For Gd3WO6Cl3, E_g = 3.65 eV.

The conduction band of GdAG (Gd3Al5O12) lies around 5.87 eV above its valence band.